| Crystal | Band-gap energy (eV) |
|---|---|
| RuSi | 0.26 |
| MoRuP | 0 |
| CeRu₄As₁₂ | 0.1 |
| Sn₇Ru₃ | 0 |